LaSi10 is metallic, so its forbidden gap is 0 eV. HfIrSi is a metal (E_g = 0 eV). Li2ZnSiS4 has a forbidden gap of around 3.9 eV. IrSi3 is a metal, with no forbidden gap. Ru2Si3 (orthorhombic) is a semiconductor with a forbidden gap of 1.08 eV. For In2FeS3.6Se0.4, E_g = 1.33 eV.